Cesium nickel chloride (CsNiCl₃) is known to have a band gap of around 3.51 eV. Going from Hg₃AsS₄Cl to rubidium germanium trichloride, the band gap rises from 2.41 eV to 3.9 eV. Caesium hafnium chloride (Cs₂HfCl₆) is an insulator. Its band gap is 5.6 eV.